The band gap of Nb0.875Ti0.125 is 0 eV, as it is metallic.

The accepted value for the band gap of SrLa₄Ti₄O₁₅ is 3.82 eV.